composition	value (measured) [cm-1/%]
P (Cmce, few layer, black phosphorus (orthorhombic, puckered layers)): uniaxial strain coefficient (not pressure), Ag1, zigzag tensile, magnitude	0.56
C (P63/mmc, monolayer, graphene monolayer): 2D' peak shift per uniaxial strain (not pressure), 514 nm excitation, substrate Poisson ratio 0.33	-35